HgSn is metallic, so its forbidden gap is 0 eV. What is the forbidden gap of ZnSnP2 (chalcopyrite)? It is 1.66 eV. SrNiSn3 is a metal, with no forbidden gap. Cu3Sn is a metal, with no forbidden gap. What is the forbidden gap of cadmium tin diarsenide (CdSnAs2)? It is around 0.26 eV. BaSn(PO4)2 has a 3.65 eV forbidden gap. MgSn(OH)6 has a 4.09 eV forbidden gap. The conduction band of tritin tetraoxide lies 2.9 eV above its valence band. With a forbidden gap of 0.59 eV, Ge0.914Sn0.086 is a semiconductor. NaInSnS4 is known to have a forbidden gap of approximately 2.4 eV.